Table 1. Band gap of some solids
Material	$E_g$ (eV)
K2Ti4O9	3.54
KNb3O8	3.7
K2Cu2ThS4	2.17
KPb2Cl5	4.79
KB3P2S10	3.49
KHgC4	0
KCu4S3	0
KI	6.2
K3Sb (α)	1.1
K2Fe4O7	1.44